Experimental results

compound & method & value [K] \\
\hline
Al(FeB)2 (Cmmm): Antiferromagnetic Neel temperature with all Fe replaced by Mn (Mn2AlB2) & experiment & 315 \\